| Crystal | Band gap (eV) |
|---|---|
| Cs₂Tl₂Cl₆ | 2.5 |
| Tl | 0 |
| TlMo₆Se₈ | 0 |
| InTlSnS₄ | 1.8 |
| Tl₃SbS₃ | 1.8 |
| Tl₂TeBr₆ | 2.06 |